Some typical values of the forbidden gap are 0.4 eV for TlBiS2, 3.74 eV for Li4P2S6, 1.68 eV for ZrS2 and 1.65 eV for GeS.